Experimental results

GeO2 (P3121, polycrystal, 100 K): Magnitude of the dipolar (anisotropic) muon hyperfine constant of paramagnetic neutral muonium (the light analogue of H) in the centre assigned to muonium trapped at an oxygen vacancy (H on an O site). Dilute limit, 100 K; opposite in sign to the contact term; the muon's value, not rescaled to the proton by measurement -> value 51 MHz